IrSe₂ is a semiconductor with a band gap of approximately 1.0 eV. Another example is Cs₅P₅Se₁₂, with a band gap of 2.17 eV. For CuGaS0.5Se1.5, Eg = 1.87 eV. For NaHfCuSe₃, Eg = 1.3 eV. The conduction band of CuGaS1.5Se0.5 lies around 2.29 eV above its valence band. Take the band gap of Li₂Cd₃(SeO₃)₄ to be approximately 4.88 eV. LiAlSe₂ has a band gap of about 3.6 eV. For KSc(SeO₃)₂, the band gap is 5.4 eV. Mg(ScSe₂)₂ exhibits a band gap of approximately 2.3 eV. Al₂Sc is metallic, so its band gap is 0 eV.